Laboratory data

compound, source, unit cell
"C5H13Cl3N2Zn (P21, 293 K)", lab-measured, "a = 7.038 Å, b = 8.117 Å, c = 9.754 Å"
"NiC8H12N4O2B2F8 (I4/mcm, powder, tetragonal, 300 K)", lab-measured, a = 9.917 Å
"Mn3Ni20P6 (Fm-3m, powder, 295 K)", lab-measured, a = 11.082 Å
"N2TeSeSCl2 (Pbca, 150 K)", lab-measured, "a = 7.953 Å, b = 19.853 Å, c = 8.352 Å, 23.55 Å³ per atom"
HfZr(NiSn)2 (F-43m), lab-measured, a = 6.101 Å
CuO (C2/c), lab-measured, 10.11 Å³ per atom
Sc3Mn2Ga6 (Pnma), lab-measured, "a = 8.051 Å, b = 8.533 Å, c = 10.607 Å, 16.56 Å³ per atom"
"Li2Si3Ir (P63/mmc, powder, 293 K)", lab-measured, "a = 5.018 Å, c = 7.84 Å"
ScPd (Pm-3m), lab-measured, "a = 3.283 Å, 17.69 Å³ per atom"
"YbC6 (P63/mmc, powder)", lab-measured, "a = 4.32 Å, c = 9.147 Å"
HfFeP (Pnma), lab-measured, "a = 6.247 Å, b = 3.718 Å, c = 7.137 Å"
Co7Mo6 (R-3m), lab-measured, "a = 4.762 Å, c = 25.615 Å, 12.90 Å³ per atom"
LiMn2O4 (Fd-3m), lab-measured, "a = 8.24 Å, 9.99 Å³ per atom"
"ThTi2O6 (C2/m, powder, brannerite (monoclinic))", lab-measured, "a = 9.814 Å, b = 3.823 Å, c = 7.031 Å"
"C21H22N2S (P-1, 293 K)", lab-measured, 10.25 Å³ per atom
Na5CuSO2 (P4/mmm), lab-measured, "a = 4.55 Å, c = 8.192 Å, 18.84 Å³ per atom"
"MoTe0.32Se1.70 (P63/mmc, 100 K)", lab-measured, "a = 3.311 Å, c = 13.14 Å"
"AgOsF6 (P-4c2, powder)", lab-measured, "a = 4.92 Å, c = 9.58 Å"
"ZnH7C3NO7 (P212121, 293 K)", lab-measured, "a = 7.689 Å, b = 7.739 Å, c = 13.021 Å, 10.19 Å³ per atom"
KGd(WO4)2 (C2/c), lab-measured, "a = 10.652 Å, b = 10.374 Å, c = 7.582 Å"
"H5C3ClO2 (P21/c, 200 K)", lab-measured, 10.57 Å³ per atom
In6ReO12 (R-3), lab-measured, "a = 9.492 Å, c = 8.933 Å"
RbCdCO3F (P-6c2), lab-measured, "a = 5.211 Å, c = 9.065 Å"
Cs3Sb2Br9 (P-3m1), lab-measured, "a = 7.93 Å, c = 9.716 Å, 37.80 Å³ per atom"
Fe3W3C (Fd-3m), lab-measured, a = 11.087 Å
TeI (C2/m), lab-measured, 37.97 Å³ per atom
CsKNiC4N4 (P-1), lab-measured, 21.97 Å³ per atom
"C6H7P3O3N3Cl3F6 (P21, 120 K)", lab-measured, 12.35 Å³ per atom
"CaCuP (P63/mmc, powder)", lab-measured, "a = 4.056 Å, c = 7.805 Å"
"LiAlSi2O6 (C2/c, powder, 295 K)", lab-measured, "a = 9.474 Å, b = 8.39 Å, c = 5.219 Å"
Y2C (R-3m), lab-measured, "a = 3.616 Å, c = 17.965 Å"
"CeMn2Ge0.8Si1.2 (I4/mmm, ThCr2Si2-type tetragonal, 6 K)", lab-measured, "a = 4.026 Å, c = 10.633 Å"